Values from experiment

- ZnSe (F-43m): Fraction x of Zn replaced by Be at which the band gap of Zn1-xBexSe changes from direct (Gamma-Gamma, below x) to indirect (Gamma-X, above x), at low temperature, uncertainty 0.01: value (lab-measured) 0.46 Be fraction x